Laboratory data

In the laboratory, CdCr2S4 (Fd-3m, 295 K) shows an electronic permittivity of 7.8. According to lab measurements, TlInS2 (C2/c, in the basal plane, 300 K) has an electronic permittivity of 6.5. According to lab measurements, GaS (P63/mmc, beta, hexagonal layered, in the basal plane, 300 K) has an electronic permittivity of 6.5. In the laboratory, BaAl2B2O7 (R32, along c) shows an electronic permittivity of 2.3.